Zn₂Mo₃O₈ possesses an energy gap of 1.9 eV. HfZn₂ has an energy gap of 0 eV. It is a metal. Zn0.88Mn0.12Te exhibits an energy gap of about 2.32 eV. K₂ZnSe₂ possesses an energy gap of about 3.4 eV. Ba₂ZnCu₂(SeO)₂ is known to have an energy gap of approximately 2.22 eV. Ytterbium monoselenide is a semiconductor with an energy gap of 1.35 eV. For YbCuGe, the energy gap is zero. The conduction band of NaYbSe₂ lies around 1.9 eV above its valence band. Ytterbium (Yb) is a metallic conductor, and has no energy gap. With an energy gap of 2.34 eV, KYbSiS₄ is a semiconductor.